Table 5. Band-gap energy of some solids
Material	E_g (eV)
YZnAsO	1.9
(Al0.11Ga0.89)2O3	4.88